Rb₂SnBr₃Cl₃ has a 3.14 eV bandgap.

How wide is the bandgap in Cs₃Bi₂I₆Br₃? It's 2.05 eV.